Band-gap energy
- lanthanum niobate: 4.35 eV
- LaFS0.25Se0.75: 2.28 eV
- KLaGeS4: 3.4 eV
- lanthanum (La): 0 eV
- lithium iodide (LiI): 6.1 eV
- lithium aluminide: 0 eV
- LiAlB14: 1.82 eV
- LN: 4.0 eV
- Li3Sb (hexagonal): 1.0 eV
- LiPd2Ge: 0 eV